Table 5. Bandgap of some solids
Material	E_g (eV)
ErPd2Sn	0
Sn3Sb2	0
PbSnS3	1.05
Cs2SnI5.28Cl0.72	1.38
Ag2SnSe3	0.81
HfNi2Sn	0